| Material | E_g (eV) |
|---|---|
| Pb0.4Ca0.3Sr0.3MoO4 | 3.4 |
| CaTl3 | 0 |